FeSi2
Bandgap: 0.85 eV

BaFe2(PO4)2
Bandgap: 1.5 eV